According to lab measurements, Ca2ZnGe2O7 (P-421m) has a unit cell of a = 7.95 Å, c = 5.186 Å, 13.66 Å³ per atom. In the laboratory, KPuCO5 (P63/mmc) shows a unit cell of a = 5.09 Å, c = 9.83 Å. In the laboratory, Cr0.998Fe0.002O2 (P42/mnm, 300 K) shows a unit cell of a = 4.425 Å, c = 2.919 Å. According to lab measurements, MoN2 (R3m, powder, hexagonal setting, 300 K) has a unit cell of a = 2.854 Å, c = 15.938 Å. According to lab measurements, Ag2P2PbO7 (P-1) has a unit cell of 14.17 Å³ per atom. In the laboratory, Cs2PtCl6 (Fm-3m, powder) shows a unit cell of a = 10.19 Å. According to lab measurements, Cu0.65Ga0.62Ge0.385S2 (I-42d) has a unit cell of a = 5.32 Å, c = 10.159 Å. According to lab measurements, C20H20F6O4PS12 (P-1, 293 K) has a unit cell of a = 5.781 Å, b = 9.22 Å, c = 15.784 Å. In the laboratory, GdCoIn5 (P4/mmm) shows a unit cell of c = 7.468 Å. According to lab measurements, Dy2Hf2Mo7O28 (C2/c) has a unit cell of 16.45 Å³ per atom. In the laboratory, BaNd2PdO5 (P4/mbm) shows a unit cell of a = 6.739 Å, c = 5.9 Å. In the laboratory, Mn9Nb2Ge8 (Pnma) shows a unit cell of a = 13.38 Å, b = 5.12 Å, c = 16.08 Å, 14.49 Å³ per atom.